Sr(ZnSb)2 possesses an energy gap of 0.27 eV. For gallium antimonide, Eg = 0.7 eV.